Y6Si2.5S14 exhibits a band gap of 2.4 eV. $E_g$(chromium antimony trisulfide (CrSbS3)) = 0.9 eV.